| Crystal | $E_g$ (eV) |
|---|---|
| TaAgSe2O7 | 3.55 |
| Ag2S (monoclinic) | 1.0 |
| AgIn(WO4)2 | 3.12 |
| EuAgSeF | 2.11 |
| AgLu(MoO4)2 | 3.08 |
| AgPbBiSe3 | 0.48 |